hafnium nickel tin (HfNiSn)
Band gap: 0.49 eV

tritin tetranitride
Band gap: 1.55 eV

Sr0.98Ba0.02SnO3
Band gap: 3.97 eV

SrCdSnSe4
Band gap: 1.54 eV

dicalcium stannate
Band gap: 5.05 eV

stannous selenide (SnSe)
Band gap: 0.9 eV